Energy gap
- Sr(ZnN)2: 1.6 eV
- SmHfO2N: 2.85 eV
- tricalcium dinitride (Ca3N2): 1.55 eV
- sodium antimonide (Na3Sb): 1.1 eV
- Na2BaSnS4: 3.27 eV
- sodium trioxovanadate(V) (NaVO3): 3.1 eV